composition	hole mobility (lab-measured) [cm²/(V s)]
B6As (R-3m, Hall, 295 K)	20
ScNiSb (F-43m, polycrystal, Hall, 295 K)	24
CrCuS2 (R3m, polycrystal, Hall, 300 K)	3
LuSbPt (F-43m, 5.5e+19 carriers per cm³, Hall, 300 K)	525
Ca1.03Cu1.09P1.00 (P63/mmc, film, 1.2e+20 carriers per cm³, Hall, 295 K)	36
CrSi2 (P6422, polycrystal, 94% dense, 7.2e+20 carriers per cm³, Hall, 300 K)	9.6
IrSb3 (Im-3, polycrystal, 7.1e+18 carriers per cm³, Hall, 295 K)	1380
Cu2.95P (P63cm, film, 3.8e+21 carriers per cm³, Hall, 295 K)	29
GaN (P63mc, Hall, 295 K)	31
Yb(MgBi)2 (P-3m1, polycrystal, 97% dense, 2.9e+18 carriers per cm³, Hall, 295 K)	131
PbSe (Fm-3m, polycrystal, 1.7e+18 carriers per cm³, Hall, 295 K)	1100
CaZn2N2 (P-3m1, film, 150 nm, 2e+13 carriers per cm³, Hall, 295 K)	0.3